The accepted value for the band gap of Dy4GaSbS9 is 2.58 eV.

PdGa5 is metallic, so its band gap is 0 eV.

In1.6Ga0.4HgSe4 is a semiconductor. Its band gap is approximately 1.69 eV.

GaMo3 is a metal, with no band gap.

The valence and conduction bands of HgGa2Se4 are separated by about 1.95 eV.

The band gap of Bi2Ga4O9 (2.75 eV) is narrower than that of Li0.1Zn0.9Ge1.1Ga0.9N3 (3.1 eV).

HfV2Ga4 is a metal (Eg = 0 eV).

Ga0.2In0.8Sb is known to have a band gap of 0.23 eV.

In0.8Ga1.2HgSe4 has a band gap of 1.89 eV.